RbAgSe₄ is characterized by a band gap of approximately 1.58 eV.

The band gap in Cs₂HgSe₂ amounts to approximately 2.9 eV.